With a bandgap of 1.23 eV, silver indium diselenide (AgInSe₂) is a semiconductor.

Eg(AgTe) = 0.73 eV.

How wide is the bandgap in Ag₃CuS₂? It's approximately 1.05 eV.

In2Cu0.9AgTe4 possesses a bandgap of 0.89 eV.

Another example is AgAlGeSe₄, with a bandgap of about 2.02 eV.

AgIn₅Te₈ (alloy) has a bandgap of around 0.99 eV.